formula, source, plasma energy [eV]
"NdAlSi (I41md, 295 K)", lab-measured, 0.93
"NbSe2 (P63/mmc, in the basal plane, from the integrated optical conductivity, on a single crystal)", lab-measured, 2.7
"Ce(CuGe)2 (I4/mmm, film, 295 K)", lab-measured, 5.3
"GdCu2Ge2 (I4/mmm, in the basal plane, 13 K)", lab-measured, 3.4
"SrVO3 (Pm-3m, film)", lab-measured, 2.4
"Ti0.75Sc0.25N (Fm-3m, film)", lab-measured, 6.7
"CeAlSi (I41md, 295 K)", lab-measured, 0.93
"BaFe2As2 (I4/mmm, in the basal plane)", lab-measured, 1.6